VRe₃ has no band gap: it is a metal. Vanadium-gallium is a metallic conductor, and has no band gap. VRu is metallic, so its band gap is 0 eV. With a band gap of 3.64 eV, Lu0.5Dy0.5VO4 is a wide-gap material. PrV₂Al₂₀ has a band gap of 0 eV. It is a metal. Manganese(II) pyrovanadate has a band gap of 1.75 eV. Mg₃(VO₄)₂ is known to have a band gap of about 3.85 eV. V0.3333TiS2 has no band gap: it is a metal. The band gap is 3.94 eV in ScV0.3P0.7O4, against 0.07 eV in CaV₂O₄.